The forbidden gap in BaBrI amounts to 5.58 eV. The forbidden gap of dipotassium tetrabromopalladate is 1.82 eV. Ba1.812H2.618Br has a 3.1 eV forbidden gap. The valence and conduction bands of CsPbBr2.4Cl0.6 are separated by 2.41 eV. Eg(Tl2TeBr6) = 2.06 eV. Eg(BiOBr0.625I0.375) = 1.84 eV.